What is the band gap of Ti0.995Cu0.005O2? It is approximately 3.17 eV. With a band gap of about 3.8 eV, Gd2TiZnO6 is a wide-gap material. Ti0.9532V0.0468O2 is a wide-gap material whose band gap is 3.12 eV. What is the band gap of Er2Ti2S2O5? It is around 1.94 eV.